The energy gap is 0 eV for BaO3Os and 3.97 eV for LiNb0.55Ta0.45O3.